{"formula": "NaI (Fm-3m, 300 K)", "source": "lab-measured", "elastic constant C11 [GPa]": 30}
{"formula": "PbTiO3 (P4mm, perovskite, 300 K)", "source": "lab-measured", "elastic constant C11 [GPa]": 235}
{"formula": "LiBr (Fm-3m, 300 K)", "source": "lab-measured", "elastic constant C11 [GPa]": 39}
{"formula": "W (Im-3m, 295 K)", "source": "lab-measured", "elastic constant C11 [GPa]": 524}
{"formula": "GeO2 (P3221)", "source": "lab-measured", "elastic constant C11 [GPa]": 68}
{"formula": "GaAs (F-43m)", "source": "lab-measured", "elastic constant C11 [GPa]": 120}
{"formula": "GaPO4 (P3121)", "source": "lab-measured", "elastic constant C11 [GPa]": 67}
{"formula": "Ni54Mn23Al23 (Fm-3m, cubic Heusler parent phase (mixed L21+B2), 300 K)", "source": "lab-measured", "elastic constant C11 [GPa]": 164}
{"formula": "Al (Fm-3m, 300 K)", "source": "lab-measured", "elastic constant C11 [GPa]": 107}
{"formula": "Co (Fm-3m, 298 K)", "source": "lab-measured", "elastic constant C11 [GPa]": 225}
{"formula": "Co (P63/mmc, 300 K)", "source": "lab-measured", "elastic constant C11 [GPa]": 307}
{"formula": "Fe5.023Ga0.972C0.005 (Im-3m)", "source": "lab-measured", "elastic constant C11 [GPa]": 198}
{"formula": "NbSi2 (P6422)", "source": "lab-measured", "elastic constant C11 [GPa]": 380}
{"formula": "MgZn2 (P63/mmc)", "source": "lab-measured", "elastic constant C11 [GPa]": 107}
{"formula": "ThO2 (Fm-3m, fluorite, 300 K)", "source": "lab-measured", "elastic constant C11 [GPa]": 377}
{"formula": "BAs (F-43m, zinc blende)", "source": "lab-measured", "elastic constant C11 [GPa]": 285}